V2Zn3O8
Band gap: 2.96 eV

WO3
Band gap: 2.7 eV